Laboratory data

composition	unit cell (experimental)
(NH4)3NbO8 (I-42m, powder)	c = 8.568 Å
Ga4GeO8 (C2/m)	a = 12.169 Å, b = 3.005 Å, c = 9.414 Å
Ca3FeRhO6 (R-3c, powder)	a = 9.196 Å, c = 10.786 Å
La3HfBi5 (P63/mcm, powder, 293 K)	a = 9.751 Å, c = 6.509 Å
VAu2 (Cmcm)	a = 8.482 Å, b = 4.81 Å, c = 4.684 Å
ScH13Cl2O7 (Pnnm)	a = 8.685 Å, b = 15.646 Å, c = 7.155 Å, 10.57 Å³ per atom
NH7CdC3O2Cl2 (Pna21, 293 K)	a = 6.939 Å, b = 12.945 Å, c = 7.971 Å, 11.19 Å³ per atom
NaFe1.7As2 (I4/mmm)	a = 3.818 Å, c = 12.34 Å
Zr0.45Hf0.55SiO4 (I41/amd)	c = 5.966 Å
Ag0.35Bi0.55I2 (Fd-3m, powder, cubic defect spinel, 300 K)	a = 12.211 Å
Y2CrSbO7 (Fd-3m, powder, pyrochlore, Cr/Sb disordered, 300 K)	a = 10.162 Å
NH6SiBC2Cl2 (R3c)	a = 17.138 Å, c = 12.587 Å, 13.68 Å³ per atom